According to lab measurements, Sn0.875Mn0.125O2 (P42/mnm, doped, rutile (cassiterite)) has a unit cell of a = 4.733 Å, c = 3.179 Å.
In the laboratory, K3V3P4H2O17 (Pnna, 297 K) shows a unit cell of a = 10.716 Å, b = 20.85 Å, c = 6.532 Å, 12.58 Å³ per atom.
In the laboratory, Ni2Mo3O8 (P63mc, powder, 15 K) shows a unit cell of a = 5.747 Å, c = 9.863 Å.
According to lab measurements, Cs2SnBr0.89Cl5.11 (Fm-3m) has a unit cell of a = 10.443 Å.
According to lab measurements, KBe2BO3F2 (R-3c, 291 K) has a unit cell of a = 4.42 Å, c = 37.487 Å, 11.75 Å³ per atom.
In the laboratory, ZnO (P63mc, powder, wurtzite, 4 K) shows a unit cell of a = 3.247 Å.
According to lab measurements, Y0.98Eu0.02VO4 (I41/amd, 298 K) has a unit cell of a = 7.118 Å, c = 6.295 Å.
According to lab measurements, La2Co3 (Cmce) has a unit cell of a = 4.853 Å, b = 10.35 Å, c = 7.801 Å.
In the laboratory, Nb2CS2 (R-3m) shows a unit cell of a = 3.274 Å, c = 25.465 Å, 15.76 Å³ per atom.
In the laboratory, SmCuTeS (Pbca, 153 K) shows a unit cell of a = 7.519 Å, b = 12.637 Å, c = 7.529 Å, 22.36 Å³ per atom.
In the laboratory, BaFe2As1.42P0.58 (I4/mmm) shows a unit cell of a = 3.918 Å.
According to lab measurements, Na2ZnAlF7 (Imma) has a unit cell of b = 10.092 Å.